Gap
- Fe2Mo3O8: 1.0 eV
- CrFeAs: 0 eV
- K2Fe4O7: 1.44 eV
- K0.8Fe1.6Se2: 0.5 eV